Ce3PdIn11
Bandgap: 0 eV

CePt2In7
Bandgap: 0 eV

In0.91Ga0.09As
Bandgap: 0.47 eV

In3As1.989P1.011
Bandgap: 0.7 eV

In2Te3
Bandgap: 1.0 eV

Ba2InSbSe5
Bandgap: 1.92 eV

Li3InP2
Bandgap: 1.99 eV

InN
Bandgap: 0.7 eV

CuIn5Te8
Bandgap: 0.94 eV

CaIn2S4
Bandgap: 1.98 eV